Band-gap energy
- InPS4: 3.44 eV
- In2O3(ZnO)3: 2.6 eV
- Tl0.9In0.9Sn0.1Se2: 1.66 eV
- Ga0.2In1.8Se3: 1.98 eV
- InTl: 0 eV
- Na3In2P3: 1.27 eV
- Na3InP2: 1.37 eV
- Ba2YInSe5: 2.31 eV
- InBr: 2.13 eV
- CuGa0.75In0.25Se2: 1.46 eV